Bi (R-3m, 295 K): Change in the hexagonal lattice constant c of Bi per atomic percent of Sb replacing Bi, at room temperature, from a linear fit starting at 11.863 A for pure Bi (negative means c shrinks) | measured | value -51.66 1e-4 A per at.% Sb